Values from experiment

compound & method & unit cell \\
\hline
LaAl3Au (I4mm, 295 K) & experiment & c = 10.845 Å \\
U2Co2In (P4/mbm) & experiment & c = 3.431 Å \\
Zr0.8182Sc0.1818O1.9091 (P42/nmc, nanostructure) & experiment & c = 5.09 Å \\
C16H4F10N4 (P-1, 100 K) & experiment & a = 4.881 Å, b = 7.116 Å, c = 10.683 Å \\
Cs6U6As12O55 (P1, 293 K) & experiment & 16.84 Å³ per atom \\
NiS1.76Se0.24 (Pa-3, pyrite, 292 K) & experiment & a = 5.719 Å \\
Lu2MnCoO6 (P21/c, powder, 295 K) & experiment & b = 5.542 Å \\
KIn2Au4 (I4/mcm, 293 K) & experiment & a = 8.668 Å, c = 8.368 Å, 22.45 Å³ per atom \\
CuHgSe2O6 (P21/c, 293 K) & experiment & 14.51 Å³ per atom \\
C11H9ClN2 (P-1, 119 K) & experiment & 10.29 Å³ per atom \\
Ca3GeO (Pnma) & experiment & a = 6.689 Å, b = 9.451 Å, c = 6.681 Å, 21.12 Å³ per atom \\
LaBRh3 (Pm-3m) & experiment & a = 4.242 Å, 15.27 Å³ per atom \\
CaGe2O5 (P-1, powder) & experiment & c = 6.862 Å \\
C5H4IN2O2Rh (P21/c, 180 K) & experiment & a = 10.36 Å, b = 7.06 Å, c = 14.55 Å \\
Er2SbO2 (I4/mmm, 293 K) & experiment & a = 3.815 Å \\
Dy2Be2GeO7 (P-421m, powder, 300 K) & experiment & a = 7.417 Å, c = 4.8 Å \\
SrScCuS3 (Cmcm, powder) & experiment & a = 3.834 Å, b = 12.863 Å, c = 9.727 Å \\
AgC2S2O6F6 (P-1, 293 K) & experiment & 13.86 Å³ per atom \\
KLiC2 (Pmmn) & experiment & b = 5.046 Å \\
W2CCl8 (Pbca) & experiment & a = 11.956 Å, b = 12.156 Å, c = 15.837 Å, 26.16 Å³ per atom \\
RbGa7 (R-3m) & experiment & a = 6.601 Å, c = 28.566 Å, 22.46 Å³ per atom \\
Er (P63/mmc) & experiment & a = 3.559 Å \\
C15H17 (P-1, 296 K) & experiment & 9.24 Å³ per atom \\
BaHg0.92In1.08 (Imma) & experiment & a = 5.145 Å, b = 8.373 Å, c = 8.715 Å \\
LaYCo10 (P6/mmm) & experiment & a = 5.026 Å \\
Gd2Sn2O7 (Fd-3m, powder) & experiment & a = 10.459 Å \\
VInO4 (Cmcm) & experiment & a = 5.765 Å, b = 8.542 Å, c = 6.592 Å, 13.53 Å³ per atom \\
Na2PtC2 (P-3m1, powder) & experiment & a = 4.503 Å, c = 5.205 Å \\
Tm (P63/mmc) & experiment & a = 3.538 Å, c = 5.555 Å \\
CdH14C4N2Cl4 (P21/c, 293 K) & experiment & 10.86 Å³ per atom \\
CuGeO3 (Pmma) & experiment & a = 8.5 Å, b = 2.93 Å, c = 4.8 Å, 11.95 Å³ per atom \\
Ge0.974Si0.026O2 (P3221, 295 K) & experiment & a = 4.983 Å, c = 5.634 Å \\